Task: give the experimental result for Co3Sn2S1.6Se0.4 (R-3m).
Answer: unit cell a = 5.383 Å, c = 13.309 Å